Cadmium thiogermanate is a semiconductor. Its gap is approximately 2.52 eV.

The gap of CuCd2InSe4 (1.05 eV) is narrower than that of CsCdYSe3 (2.54 eV).

Take the gap of Ca2CdAs2 to be 1.0 eV.

Cadmium gallium selenide (CdGa2Se4) exhibits a gap of 2.43 eV.

For Mn0.5Cd0.5S, Eg = 2.24 eV.

Going from CsAgCdS2 to CsCdSmSe3, the gap rises from 2.42 eV to 2.47 eV.

Ag2CdGeS4 is a semiconductor whose gap is around 2.32 eV.

With a gap of approximately 1.8 eV, CdEr2S4 is a semiconductor.